SiMo3 has no band gap: it is a metal. LuPd2Si2 has a band gap of 0 eV. It is a metal. BaPtSi3 has a band gap of 0 eV. It is a metal. Ir4Lu5Si10 is a metal (E_g = 0 eV).